Sr₂GaO₃CuSe is a semiconductor with a gap of about 1.86 eV.

CuCr₂Se₄ is metallic, so its gap is 0 eV.

Consider Cu₂ZnGeS₄ (orthorhombic), which has a gap of about 2.1 eV.

The conduction band of NaCu₂O₂ lies approximately 2.25 eV above its valence band.

Cu is a metallic conductor, and has no gap.

Take the gap of Cu0.635Ga0.62Ge0.375S2 to be around 2.29 eV.